Ca2Si has a 0.9 eV forbidden gap.

It takes approximately 10.9 eV to lift an electron across the forbidden gap of RbCaF3.

The conduction band of Ca2SnS4 lies 2.32 eV above its valence band.

For Ca2Os2O7, the forbidden gap is 0.24 eV.

CaZn2N2's forbidden gap is 1.9 eV.

CaIrO3 possesses a forbidden gap of about 0.34 eV.